CrTaO4 exhibits a bandgap of around 2.82 eV.

Take the bandgap of NaTaO3 to be approximately 4.0 eV.